Forbidden gap
- lanthanum oxide bromide: 5.35 eV
- V₈C₇: 0 eV